Laboratory data

- Cs2MoO4 (Pnma, 298.15 K): formation enthalpy (measured) -1514 kJ/mol
- Tl5Te3 (I4/mcm): formation enthalpy (measured) -173 kJ/mol
- CoC2O4 (P21/c): formation enthalpy (measured) -851 kJ/mol
- MnS (Fm-3m, 298 K): formation enthalpy (measured) -213.4 kJ/mol